Reported measurements

composition & method & linear thermal expansion coefficient [10⁻⁶/K] \\
\hline
FeSn (P6/mmm, powder, along c, 280 K) & experiment & 3.1 \\
Ag2S (P21/c, powder, monoclinic acanthite (alpha), 300 K) & experiment & 19 \\
Pt0.679Rh0.321 (Fm-3m, 293 K) & experiment & 8.8 \\
Ga0.9Fe1.1O3 (Pna21, powder, orthorhombic Pc21n, along b, 300 to 700 K) & experiment & 7.2 \\
MoSe2 (P63/mmc, in the basal plane, 293 to 1073 K) & experiment & 7.2 \\
InI (Cmcm, along c, 298 to 498 K) & experiment & 66 \\
Yb2O3 (Ia-3, 273 to 1566 K) & experiment & 8.4 \\
I (Cmce, along b, 293 K) & experiment & 126 \\
TaC (Fm-3m, polycrystal, 100% dense, 296 to 1273 K) & experiment & 6.2 \\
Mg2SiO4 (Pnma, powder, 298 K) & experiment & 8.9 \\
BaV2O6 (C222, polycrystal, 303 to 623 K) & experiment & 10 \\
CoH2SO5 (C2/c, along b, 293 K) & experiment & -27 \\
FeSiO3 (Pbca, powder, along a, 293 to 901 K) & experiment & 10 \\
Hf2InC (P63/mmc, powder, along c, 298 to 1073 K) & experiment & 7.6 \\
LaNb0.85As0.15O4 (C2/c, 98% dense, 323 to 509 K) & experiment & 13 \\
DyVO4 (I41/amd, powder, 303 to 1173 K) & experiment & 5.9 \\